Measured properties

TaAlCo2 (Fm-3m, for Co) by measurement -> ordered moment 0.75 μB
Yb(FeGe)6 (P6/mmm, roughly, below 63 K, by neutron diffraction, on a single crystal, for Fe) by measurement -> ordered moment 1.5 μB
Mn2Sb (P4/nmm, for Mn) by measurement -> ordered moment 3.87 μB
BaMn2Ge2 (I4/mmm, roughly, at 2 K, by neutron diffraction, for Mn) by measurement -> ordered moment 3.6 μB
ErPt (Pnma, polycrystal, for Er, 4.2 K) by measurement -> ordered moment 8.1 μB
LaNi3.5Mn1.5 (P6/mmm, for Ni) by measurement -> ordered moment 0.09 μB
Ca2FeReO6 (P21/c, powder, monoclinic double perovskite, low-temperature phase 1, for Fe, 2 K) by measurement -> ordered moment 4 μB
Sr2DyRuO6 (P21/c, powder, monoclinic B-site ordered double perovskite, for Ru, 3.5 K) by measurement -> ordered moment 1.94 μB
LaMn2Ge1.9Si0.1 (I4/mmm, ThCr2Si2-type tetragonal, for Mn, 14 K) by measurement -> ordered moment 2.99 μB
Pr2CuO4 (I4/mmm, for Pr) by measurement -> ordered moment 0.08 μB
Mn5Si3 (P63/mcm, the largest of the sites' moments, for Mn) by measurement -> ordered moment 2.3 μB
BaFe2Se3 (Pnma, at 5 K, by neutron diffraction, on a powder, for Fe) by measurement -> ordered moment 2.75 μB